Gap
- Ba2ZnCu2(SeO)2: 2.22 eV
- ZnIn2Se4: 1.82 eV
- Zn0.59Be0.41Se: 3.64 eV
- Mg0.27Zn0.73O: 3.92 eV